Measured properties

compound & method & unit cell \\
\hline
KB2H3O5 (P-1) & experiment & 10.3 Å³ per atom \\